Table 6. Band-gap energy of some solids
Material	E_g (eV)
SrMnGe2O6	3.39
AgCNO	4.0
Ti(SnO2)2	1.5
Sr2TiO3F2	3.36
CuRhO2	1.9
CsCa2Nb3O10	3.65
Si3(BiO3)4	4.35
K2Ti6O13	3.5
Pb2VO2(SeO3)2Cl	2.41
Sr3GeOSe4	3.52